Band gap
- C18H14N2O2S2: 2.46 eV
- Zn2BHO4: 5.33 eV
- C16H22Cl6F2N2Sn: 4.24 eV
- C6H6: 8.0 eV
- C7H8N2O2: 2.49 eV
- EuH2: 1.85 eV